The gap in Ba2BiInS5 amounts to approximately 1.55 eV. It takes 3.1 eV to lift an electron across the gap of ZnDy2S4. TlS's gap is 0.9 eV. RbEuAsS3 is a semiconductor whose gap is around 2.0 eV. BS is a wide-gap material. Its gap is approximately 3.1 eV. Cu6PS5Cl is known to have a gap of 2.22 eV. RuS1.92 exhibits a gap of 1.29 eV. The conduction band of TlS2 lies 1.4 eV above its valence band. For B2S3, the gap is 3.7 eV. Na6ZnS4 exhibits a gap of around 3.47 eV.